Table 7. Band gap of some solids
Material	E_g (eV)
AsPd5	0
LiEuAsS3	2.0
RbFe2As2	0
La5As2S9Cl3	2.87